Cu2.06Zn1.02Ge0.57Si0.41Se4 and Cu0.645Ga0.615Ge0.38S2 have band gaps of 1.54 and 2.28 eV, respectively.

The band gap of Ge5La is 0 eV, as it is metallic.

The conduction band of Tl2GeTe5 lies approximately 0.17 eV above its valence band.